[experimental] Fe (Im-3m, for the 2p3/2 line, counted from the Fermi level, for Fe): core-level binding energy = 706.8 eV
[experimental] TiTe2 (P-3m1, for the 2p3/2 line, counted from the Fermi level, at room temperature, by x-ray photoemission, on a cleaved single crystal, for Ti): core-level binding energy = 454.9 eV
[experimental] TaS2 (P63/mmc, for the 4f7/2 line, counted from the Fermi level, by x-ray photoemission, on a single crystal, for Ta): core-level binding energy = 22.76 eV